EuRhIn has a forbidden gap of 0 eV. It is a metal.

ZnIn2Te4 is known to have a forbidden gap of approximately 1.4 eV.

SrIn2O4 is a wide-gap material with a forbidden gap of about 3.6 eV.

Consider In2Ge2O7, which has a forbidden gap of around 4.43 eV.

What is the forbidden gap of Na2In2SiS6? It is approximately 3.27 eV.

It takes 0.7 eV to lift an electron across the forbidden gap of In3As1.989P1.011.